| Crystal | Eg (eV) |
|---|---|
| UIr2 | 0 |
| UIrGe | 0 |
| UCo2 | 0 |
| InRh2U2 | 0 |